La2Ni2In has no bandgap: it is a metal.

La3Tl is a metal (Eg = 0 eV).

GaLa3 is a metal (Eg = 0 eV).

How wide is the bandgap in LaGaS2O? It's about 3.0 eV.

Eg(lanthanum dititanate (La2Ti2O7)) = 3.8 eV.

For LaPdBi, Eg = 0.05 eV.